Ti0.995Cu0.005O2 is known to have a bandgap of approximately 3.17 eV.

Ti0.95Zr0.05O2's bandgap is 2.81 eV.